Some typical values of the band gap are 4.0 eV for Y3Si5N9O and 4.68 eV for Sr2Si5N8.